Measured properties

C11H13ClN4O (P1, 293 K) | lab-measured | unit cell 9.87 Å³ per atom
Zr3SnC2 (P63/mmc) | lab-measured | unit cell a = 3.359 Å, c = 19.876 Å
Ag0.8Ga0.2 (P63/mmc) | lab-measured | unit cell a = 2.882 Å, c = 4.696 Å
PtPb4 (P4/nbm) | lab-measured | unit cell a = 6.664 Å, c = 5.978 Å, 26.55 Å³ per atom
Cu6Sn5 (C2/c) | lab-measured | unit cell a = 11.022 Å, b = 7.282 Å, c = 9.827 Å
SrAs4Rh6 (P-6m2) | lab-measured | unit cell a = 7.214 Å, c = 3.823 Å, 15.66 Å³ per atom
SmRhO3 (Pnma, 294 K) | lab-measured | unit cell a = 5.757 Å, b = 7.708 Å, c = 5.323 Å, 11.81 Å³ per atom
Sr0.7Ca0.3RuO3 (Pnma) | lab-measured | unit cell a = 5.522 Å, b = 7.809 Å, c = 5.529 Å
Na0.92K0.08CN (Pmmn, 10 K) | lab-measured | unit cell a = 3.683 Å, b = 5.536 Å, c = 4.815 Å
Cu2CoSnS4 (P63mc) | lab-measured | unit cell a = 3.809 Å, c = 6.281 Å
Sr2CrO4 (Pna21) | lab-measured | unit cell a = 14.182 Å, b = 5.788 Å, c = 10.1 Å, 14.80 Å³ per atom
Nb6HI11 (Pna21) | lab-measured | unit cell a = 13.465 Å, b = 15.495 Å, c = 11.328 Å, 32.83 Å³ per atom